Table 8. Gap of some solids
Material	$E_g$ (eV)
C₄H₁₀N₂O₄	5.1
silver(I) periodate	1.69
silver aluminium oxide (AgAlO₂)	2.95
diiron trioxide	2.2
cadmium titanate (CdTiO₃)	2.8
Y₂GdSbO₇	2.44